Sr2ZnSn2OS6
Gap: 3.52 eV

SrScCuS3
Gap: 2.24 eV

strontium orthovanadate
Gap: 3.75 eV

Rh2Sr
Gap: 0 eV

SrPd3O4
Gap: 0.22 eV

strontium
Gap: 0 eV

strontium gallium sulfide
Gap: 4.4 eV

Sr2TiO3F2
Gap: 3.36 eV

Sr3BiN
Gap: 0.89 eV

Cu2SrGeS4
Gap: 2.8 eV